{"formula": "Zr5Re24 (I-43m, in a somewhat inhomogeneous sample, by ac susceptibility, on a powder)", "source": "experimental", "superconducting temperature [K]": 5}
{"formula": "NbO (Pm-3m, roughly, on a bulk sample)", "source": "experimental", "superconducting temperature [K]": 1.4}
{"formula": "Ti3Pt (Pm-3n)", "source": "experimental", "superconducting temperature [K]": 0.58}
{"formula": "Ru (P63/mmc)", "source": "experimental", "superconducting temperature [K]": 0.5}
{"formula": "TmNi2B2C (I4/mmm)", "source": "experimental", "superconducting temperature [K]": 11}
{"formula": "La (Fm-3m, roughly)", "source": "experimental", "superconducting temperature [K]": 6}
{"formula": "GeIrTi (Pnma, roughly, by resistivity, susceptibility and heat capacity, on a polycrystal)", "source": "experimental", "superconducting temperature [K]": 2.24}
{"formula": "Au2Pb (Pbcn, by heat capacity, on a single crystal)", "source": "experimental", "superconducting temperature [K]": 1.19}
{"formula": "In2Bi (P63/mmc, by SQUID magnetometry, on a single crystal)", "source": "experimental", "superconducting temperature [K]": 5.9}
{"formula": "LuB12 (Fm-3m)", "source": "experimental", "superconducting temperature [K]": 0.42}
{"formula": "BaGe3 (P63/mmc, by magnetic susceptibility, on a polycrystal)", "source": "experimental", "superconducting temperature [K]": 3.9}
{"formula": "NiBi3 (Pnma, by magnetic susceptibility, on a single crystal)", "source": "experimental", "superconducting temperature [K]": 4.05}
{"formula": "YNiGe3 (Cmmm, by electrical resistivity and heat capacity, on a polycrystal)", "source": "experimental", "superconducting temperature [K]": 0.46}
{"formula": "PdH (Fm-3m)", "source": "experimental", "superconducting temperature [K]": 8.8}
{"formula": "HfN (Fm-3m)", "source": "experimental", "superconducting temperature [K]": 9.18}
{"formula": "YHg3 (P63/mmc, give or take 0.1, from the specific heat, on single crystals)", "source": "experimental", "superconducting temperature [K]": 1}
{"formula": "Th (Fm-3m)", "source": "experimental", "superconducting temperature [K]": 1.37}
{"formula": "NbGe2 (P6222, roughly, by heat capacity, on a single crystal)", "source": "experimental", "superconducting temperature [K]": 2}
{"formula": "MgB2 (P6/mmm, by resistivity and magnetic susceptibility, on a polycrystal)", "source": "experimental", "superconducting temperature [K]": 39}
{"formula": "SrSn4 (Cmcm, roughly, the transition's onset, by magnetic susceptibility, on a single crystal)", "source": "experimental", "superconducting temperature [K]": 4.8}
{"formula": "LiFeAs (P4/nmm, by magnetic susceptibility, on a polycrystal)", "source": "experimental", "superconducting temperature [K]": 18}
{"formula": "Ca3B6Rh8 (Fmmm)", "source": "experimental", "superconducting temperature [K]": 4}
{"formula": "Ta3PbS6 (P63/mcm, roughly, by electrical resistivity, on a single crystal)", "source": "experimental", "superconducting temperature [K]": 2.8}
{"formula": "BMo2 (I4/mcm)", "source": "experimental", "superconducting temperature [K]": 5.07}
{"formula": "RhGe (Pnma)", "source": "experimental", "superconducting temperature [K]": 0.96}
{"formula": "Pd2Sb2Sr (I4/mmm, roughly)", "source": "experimental", "superconducting temperature [K]": 0.6}
{"formula": "Nb2AsC (P63/mmc, roughly)", "source": "experimental", "superconducting temperature [K]": 2}
{"formula": "LuB2Ru (Pnma, roughly, by magnetic susceptibility, on a polycrystal)", "source": "experimental", "superconducting temperature [K]": 9.8}
{"formula": "Mo6PrSe8 (R-3, roughly)", "source": "experimental", "superconducting temperature [K]": 9}
{"formula": "PtPb4 (P4/nbm, roughly)", "source": "experimental", "superconducting temperature [K]": 2.7}
{"formula": "GaMo3 (Pm-3n)", "source": "experimental", "superconducting temperature [K]": 0.76}
{"formula": "HoNi2B2C (I4/mmm, by ac calorimetry, on a single crystal)", "source": "experimental", "superconducting temperature [K]": 8.04}